Take the gap of ZnFe4CoO8 to be about 1.31 eV. NiCo2S4 is a metal ($E_g$ = 0 eV). For CoBi, the gap is zero. CoSb3 is characterized by a gap of 0.23 eV.